Band gap
- Ca2CdTeO6: 3.9 eV
- CaLa2Ti3O10: 3.4 eV